With a bandgap of around 0.41 eV, In0.99Ga0.01As is a narrow-gap material.

Gallium mononitride (GaN) is a wide-gap material with a bandgap of about 3.4 eV.

Strontium gallate (SrGa2O4) is characterized by a bandgap of about 4.7 eV.

The bandgap in AgAl0.2Ga0.8O2 amounts to 2.31 eV.